Laboratory data

TiB (Pnma, polycrystal, 1673 K): Gibbs energy of formation of TiB minus that of isostructural HfB (all Ti replaced by Hf) at 1400 °C; negative means TiB is the more stable. Derived from measured tie-lines between (Ti,Hf)B and bcc Ti-Hf with a regular-solution model; scatter ±600 cal, up to ±1000 cal with the model's uncertainty by measurement -> value -2500 cal/g-atom metal